Table 9. Bandgap of some solids
Material	E_g (eV)
Ga1.8In0.2O3	4.36
tritin tetraoxide	2.9